The band gap is 2.16 eV in Sr₂ZnCu₂(SeO)₂, against 1.53 eV in CuInS₂.